Gd₂S₃ possesses an energy gap of 2.55 eV.

Na₂ZnSn₂S₆ has a 2.71 eV energy gap.

Another example is Tl₃PS₄, with an energy gap of 2.2 eV.

Another example is Cu₃DyS₃, with an energy gap of about 1.6 eV.

It takes 2.57 eV to lift an electron across the energy gap of Ba₂AlSbS₅.

The energy gap in AgAsS₂ amounts to 2.08 eV.